- CoPt (P4/mmm): magnetic anisotropy constant (measured) 4.9 MJ/m³